Table 3. Energy gap of some solids
Material	E_g (eV)
Ta3Si	0
CsTaN2	2.2
TaSe2	0
KTa0.5Nb0.5O3	3.6
Nb0.78Ta0.22CuO3	1.97
CoTa2	0